C8H6Cl2N2
Band gap: 3.8 eV

EuH2
Band gap: 1.85 eV

NH4Be2BO3F2
Band gap: 8.12 eV

C6H6
Band gap: 8.0 eV